RuTe2 has a forbidden gap of around 0.25 eV. What is the forbidden gap of AgInTe2? It is 0.96 eV. Ba3Ge2O4Te3 exhibits a forbidden gap of approximately 2.08 eV. The forbidden gap of AgIn5Te8 (alloy) (0.99 eV) is narrower than that of Ba2YGaTe5 (1.08 eV). Pd1.25Te2 is a metallic conductor, and has no forbidden gap. MnCd4Te5 is characterized by a forbidden gap of approximately 1.72 eV. The forbidden gap of Rh2Te is 0 eV, as it is metallic. Te3Cl2 is a semiconductor. Its forbidden gap is approximately 1.52 eV. Take the forbidden gap of Sm2Te3 to be around 0.7 eV.